Ca₂GeGa₂S₆O's band gap is around 3.15 eV. With a band gap of approximately 3.49 eV, Pb₂Se₂O₇ is a wide-gap material. Consider NaNO₂, which has a band gap of around 3.14 eV. BiFeWO₆ is characterized by a band gap of 2.35 eV. Another example is Ta₂O₅, with a band gap of 4.0 eV. Bi₂OS₂ possesses a band gap of 0.99 eV.